Another example is Nb₃Se₅Cl₇, with a forbidden gap of around 1.49 eV. CuAuSe₄ possesses a forbidden gap of approximately 0.52 eV. E_g(Ag₂BaSiSe₄) = 1.83 eV. The valence and conduction bands of Ga0.6In1.4Se3 are separated by about 2.09 eV. The accepted value for the forbidden gap of BiCuSeO is about 0.8 eV. RuSe₂ is a semiconductor. Its forbidden gap is about 0.9 eV. Take the forbidden gap of Na₂GeSe₃ to be 2.6 eV. Fe₃Se₄ has no forbidden gap: it is a metal. Cd0.45Mg0.55Se exhibits a forbidden gap of 2.82 eV. With a forbidden gap of 1.3 eV, Tl₂SnSe₃ is a semiconductor.